With a band gap of 0.35 eV, FeGa2.466Al0.534 is a narrow-gap material.

The band gap in In₃GaAs₄ amounts to about 0.57 eV.

Ga₄Fe₃ is metallic, so its band gap is 0 eV.

Lead hexaferrite (PbFe₁₂O₁₉)'s band gap is 2.3 eV.

TlFeTe₂ has a band gap of around 0.42 eV.

FeNi₂Se₄ has no band gap: it is a metal.

Iron digermanide (FeGe₂) is a metal, with no band gap.

Iron(III) titanate has a 2.2 eV band gap.

BaFe₂S₃ is a narrow-gap material. Its band gap is 0.16 eV.

LaBiFe₂O₆'s band gap is around 2.17 eV.